Band gap
- CdS (wurtzite): 2.42 eV
- Zr2SC: 0 eV
- La5Ti2CuS5O7: 1.9 eV
- Ba2ZnS3: 3.18 eV
- Y6Si2.5S14: 2.4 eV
- Ce6Si4S17: 2.56 eV
- GeS: 1.65 eV
- Ti5S: 0 eV
- MgAl2S4: 4.14 eV
- Cu3DyS3: 1.6 eV